CoB2W2 (Immm) by measurement -> unit cell a = 3.177 Å, b = 4.564 Å, c = 7.075 Å, 10.26 Å³ per atom
FeSeBr7 (Pc) by measurement -> unit cell 34.04 Å³ per atom
Cs3GdP2O8 (P21, 296 K) by measurement -> unit cell 19.30 Å³ per atom
TiPd (Pmma, powder) by measurement -> unit cell b = 2.78 Å
CsYSe2O6 (Pa-3, 298 K) by measurement -> unit cell a = 8.811 Å, 17.10 Å³ per atom
Na2LiN (P6/mmm) by measurement -> unit cell a = 4 Å, c = 4.2 Å, 14.55 Å³ per atom
Dy2Ni2Al (Immm, polycrystal) by measurement -> unit cell b = 5.391 Å
Cs2MgCl4 (Pnma) by measurement -> unit cell a = 9.777 Å, b = 7.514 Å, c = 13.234 Å, 34.72 Å³ per atom
H13C5N3O2 (P21/c, 296 K) by measurement -> unit cell 7.94 Å³ per atom
Na3B6ClO10 (P212121, 296 K) by measurement -> unit cell a = 7.437 Å, b = 9.938 Å, c = 12.804 Å, 11.83 Å³ per atom
SmS (Fm-3m) by measurement -> unit cell a = 5.97 Å
Li6FeCl8 (Fm-3m, powder) by measurement -> unit cell a = 10.293 Å
AuCuNiPdPt (Fm-3m) by measurement -> unit cell a = 3.83 Å
LaSi3Ir (I4mm) by measurement -> unit cell a = 4.278 Å, c = 9.83 Å, 17.99 Å³ per atom
Cs2UCl4O2 (C2/m, 20 K) by measurement -> unit cell 28.39 Å³ per atom
SrB4H20N2 (Aea2, 344 K) by measurement -> unit cell a = 8.593 Å, b = 13.689 Å, c = 8.501 Å, 9.26 Å³ per atom
Cs2NaAsO4 (P21/m) by measurement -> unit cell 19.27 Å³ per atom
B6H10N (Fm-3) by measurement -> unit cell a = 10.878 Å, 9.46 Å³ per atom
Nb5As3 (Pnma) by measurement -> unit cell a = 26.07 Å, b = 3.52 Å, c = 11.787 Å, 16.90 Å³ per atom
CsPbBr3 (Pnma, powder) by measurement -> unit cell a = 8.258 Å
PrClO (P4/nmm) by measurement -> unit cell a = 4.053 Å, c = 6.799 Å
Ho2BiO2 (I4/mmm, powder) by measurement -> unit cell c = 13.23 Å
Sr2NbInO6 (P21/c, powder) by measurement -> unit cell a = 5.735 Å, b = 5.742 Å
K3NaSe2O8 (P-3m1) by measurement -> unit cell a = 5.906 Å, c = 7.552 Å, 16.29 Å³ per atom
S3N2O2 (C2/c) by measurement -> unit cell a = 16.329 Å, b = 4.518 Å
BaSnF4 (P4/nmm, powder) by measurement -> unit cell a = 4.354 Å, c = 11.251 Å
Na11U5O16 (P4232) by measurement -> unit cell a = 9.543 Å, 13.58 Å³ per atom
H15C5N3O3 (P21/c, 100 K) by measurement -> unit cell 8.56 Å³ per atom
Mg0.001Fe1.091Al1.908O4 (Fd-3m, 296 K) by measurement -> unit cell a = 8.165 Å
Co3S4 (Fd-3m) by measurement -> unit cell a = 9.401 Å, 14.84 Å³ per atom
Ca2Fe2O5 (Pnma, powder, 295 K) by measurement -> unit cell a = 5.426 Å, c = 5.597 Å
H2V3O8 (Pnma, powder, orthorhombic Pnam, Pnam setting) by measurement -> unit cell a = 16.93 Å, b = 9.359 Å, c = 3.644 Å